NaSn0.5Mn0.5S2
Bandgap: 0.7 eV

CaFeOS
Bandgap: 1.43 eV